PbBi0.4Sb1.6Te4
Band gap: 0.16 eV

Pb0.975Na0.025Se0.5S0.25Te0.25
Band gap: 0.28 eV

AgPbSbS3
Band gap: 1.5 eV

V2PbO6
Band gap: 2.6 eV